| Material | Band gap (eV) |
|---|---|
| AgRhO2 | 1.7 |
| K3Ta3B2O12 | 4.0 |
| Sm2Ti2S2O5 | 2.0 |
| NaLa(WO4)2 | 4.07 |
| BiYWO6 | 2.71 |
| Pb2Ti4O9F2 | 3.0 |
| FeVO4 | 2.1 |
| Y2SiO5 | 6.69 |
| Ca2FeClO3 | 2.19 |
| Mg0.27Zn0.73O | 3.92 |